Au₅Sn is metallic, so its bandgap is 0 eV.

KSnSb (E_g = 0.54 eV) is a semiconductor.